Table 8. Band-gap energy of some solids
Material	E_g (eV)
NaFe(WO4)2	2.3
NaNO2	3.14
NaI	5.9
NaZrCuSe3	1.0
Na2SnO3	4.2
NaYbO2	4.5